Take the forbidden gap of ThTeO to be 1.45 eV. Cd0.9Zn0.1Te is a semiconductor with a forbidden gap of 1.57 eV. Another example is MnCdTe2, with a forbidden gap of 2.1 eV. The forbidden gap of PbBi2Te4 is about 0.2 eV. PbGd2Te4 (Eg = 0.46 eV) is a narrow-gap material. RhTeCl is known to have a forbidden gap of around 0.7 eV. Another example is Zn3Ga2Te6, with a forbidden gap of 1.53 eV. The forbidden gap in CsZnLaTe3 amounts to 2.12 eV. Bi2Te2S is known to have a forbidden gap of around 0.22 eV. With a forbidden gap of approximately 2.08 eV, Ba3Ge2O4Te3 is a semiconductor.